| Crystal | Bandgap (eV) |
|---|---|
| Al₂Ru | 0.3 |
| RuSiTa | 0 |
| RuSb₂ | 0.3 |
| RuS1.92 | 1.29 |